Zn3Pb3TeV2O14 has a wider band gap (3.68 eV) than PbBi2Se4 (0.32 eV). The band gap of Au2Pb is 0 eV, as it is metallic. YPd2Pb is a metallic conductor, and has no band gap. PbTe0.6Se0.35S0.05 and Sr0.25Pb1.75GeSe4 have band gaps of 0.31 and 1.45 eV, respectively. For Na8Pb2(Ge2S6)2, the band gap is 2.43 eV. PbCl2 is known to have a band gap of 4.88 eV. The band gap of Pb5Sb4S11 is around 1.32 eV. With a band gap of 3.34 eV, Pb2TiOF(SeO3)2Cl is a wide-gap material.